hafnium(IV) nitride
Band gap: 1.8 eV

hafnium nickel tin
Band gap: 0.49 eV

HfS1.2Se0.8
Band gap: 1.66 eV

HfNi₂Sn
Band gap: 0 eV

CsHfCuS₃
Band gap: 1.7 eV

HfGeTe₄
Band gap: 0.6 eV